Experimental results

[experimental] C5H5O5NS (P212121, 293 K): unit cell = a = 6.46 Å, b = 6.49 Å, c = 17.06 Å, 10.5 Å³ per atom
[experimental] AgC2O4NH2ICl (Pca21, 295 K): unit cell = a = 14.5 Å, b = 5.1 Å, c = 10.2 Å, 15.7 Å³ per atom
[experimental] K2BiI5O15 (Aem2, 298 K): unit cell = a = 8.21 Å, b = 23.21 Å, c = 8.2 Å, 17.0 Å³ per atom
[experimental] KSnPS4 (P21/c, 100 K): unit cell = 25.0 Å³ per atom
[experimental] BaAgF4 (I4/mcm, powder): unit cell = a = 6.03 Å
[experimental] C2H3O2 (P21/c, 120 K): unit cell = 8.6 Å³ per atom
[experimental] LuI3 (R-3, powder): unit cell = c = 20.71 Å
[experimental] EuInPd (Pnma): unit cell = a = 7.47 Å, b = 4.46 Å, c = 8.53 Å, 23.7 Å³ per atom
[experimental] Fe0.7Co0.3 (Im-3m): unit cell = a = 2.86 Å
[experimental] Nd2Sb (I4/mmm, 298 K): unit cell = a = 4.51 Å, c = 17.58 Å, 29.8 Å³ per atom
[experimental] CoBiPO5 (P21/c, 293 K): unit cell = 12.7 Å³ per atom
[experimental] SiAs2 (Pa-3): unit cell = a = 6.02 Å, 18.2 Å³ per atom
[experimental] C2H4B4N (C2/c, 173 K): unit cell = 10.7 Å³ per atom
[experimental] V0.089Pt0.911 (Fm-3m): unit cell = a = 3.91 Å
[experimental] Sn0.97Ir0.03O2 (P42/mnm, film): unit cell = a = 4.74 Å, c = 3.19 Å
[experimental] C20H16Cl4Cu4N4 (P-1, 293 K): unit cell = a = 7.43 Å, b = 9.42 Å, c = 9.5 Å
[experimental] ScClO (Pmmn, 295 K): unit cell = a = 3.47 Å
[experimental] Nb0.54Ti0.46N (Fm-3m, 10 nm): unit cell = a = 4.3 Å
[experimental] Re3N (P-6m2, powder): unit cell = c = 7.15 Å
[experimental] Sc5Co2In4 (Pbam, 296 K): unit cell = a = 7.59 Å, b = 17.34 Å, c = 3.31 Å
[experimental] BaAlF5 (P212121): unit cell = a = 4.93 Å, b = 5.61 Å, c = 13.72 Å, 13.5 Å³ per atom
[experimental] Cs2Ti0.1Sn0.9Br6 (Fm-3m): unit cell = a = 10.83 Å
[experimental] C11H9NO2 (P-1, 150 K): unit cell = 9.8 Å³ per atom
[experimental] PbZr0.52Ti0.48O3 (Cm, monoclinic perovskite, 20 K): unit cell = a = 5.72 Å, b = 5.71 Å, c = 4.14 Å
[experimental] HoGe2Ir (Immm): unit cell = a = 4.24 Å, b = 8.81 Å, c = 15.97 Å, 18.6 Å³ per atom
[experimental] YOF (R-3m, powder): unit cell = a = 3.8 Å, c = 18.89 Å
[experimental] Pr4CdIr (F-43m, powder): unit cell = a = 13.98 Å
[experimental] Te3As2 (C2/m): unit cell = 28.2 Å³ per atom
[experimental] SrPt5 (P6/mmm): unit cell = a = 5.4 Å, c = 4.36 Å
[experimental] Fe2SiO4 (Pnma): unit cell = a = 10.48 Å, b = 6.09 Å, c = 4.82 Å
[experimental] Mg0.75Al0.25B2 (P6/mmm): unit cell = a = 3.06 Å, c = 3.43 Å
[experimental] LaMn2Si1.16Ge0.84 (I4/mmm, 295 K): unit cell = a = 4.15 Å, c = 10.74 Å